MnB has no forbidden gap: it is a metal.

UMn2 has no forbidden gap: it is a metal.

Rb2MnP2Se6's forbidden gap is approximately 2.41 eV.

Consider SrMnGe2O6, which has a forbidden gap of 3.39 eV.

The forbidden gap of Mn is 0 eV, as it is metallic.

The conduction band of La2Mn2Se2O3 lies 1.38 eV above its valence band.

With a forbidden gap of 1.28 eV, Li2MnSn3S8 is a semiconductor.

What is the forbidden gap of Mn3AlN? It has none, as it is a metal.

The accepted value for the forbidden gap of MnO2 (β) is 0.26 eV.

YbMnO3 has a 1.35 eV forbidden gap.